Reported measurements

As measured, CeRhGe3 (I4mm, from the heat capacity, on a polycrystal) is found to have a Néel temperature of 14.5 K.